Some typical values of the bandgap are 0.79 eV for Ba3Sn0.87Bi2.13Se8, 0.4 eV for palladium diselenide (PdSe2), 0.32 eV for PbTe0.55Se0.35S0.1, 1.97 eV for HgEuGeSe4, 1.56 eV for PrLuSe3, 1.71 eV for Tl2CdGeSe4, 3.6 eV for Gd2SeO2, 3.67 eV for Pb2NbO2(SeO3)2Cl, 2.53 eV for Hg4BiSe2Cl5 and 2.3 eV for Mg(ScSe2)2.